The energy gap of La3Tl is 0 eV, as it is metallic.

LiLa3SnS7's energy gap is 2.4 eV.

The energy gap of RbLaTa2O7 is around 3.88 eV.

What is the energy gap of LaIn3? It has none, as it is a metal.

Take the energy gap of Kr to be approximately 11.61 eV.

With an energy gap of 4.3 eV, KGd(WO4)2 is a wide-gap material.

K2Ag2SnSe4 is a semiconductor whose energy gap is around 1.8 eV.

KC8 has an energy gap of 0 eV. It is a metal.

How wide is the energy gap in K2Cd(SeO3)2? It's around 4.77 eV.

Take the energy gap of K2Ag2SnS4 to be 2.66 eV.